The bandgap in La₄FeSb₂S₁₀ amounts to approximately 1.0 eV.

UFe₂Ge₂ is metallic, so its bandgap is 0 eV.

Take the bandgap of KCaF₃ to be 10.86 eV.

PbClF is an insulator whose bandgap is 5.2 eV.